- MoSe2 (P-6m2, film, 1 layer): Pressure coefficient of the lower-energy photoluminescence peak that splits off above 3.7 GPa in monolayer MoSe2 on diamond, assigned to the indirect Lambda-K transition; positive means a blueshift under compression (linear fit with intercept 1.618 eV, above 3.7 GPa): value (lab-measured) 7.365 1e-4 eV/GPa